Table 9. Band gap of some solids
Material	Eg (eV)
SrY₂S₄	3.1
ZnPS₃	3.4
CeTmS₃	1.3
ZnS0.5Te0.5	2.36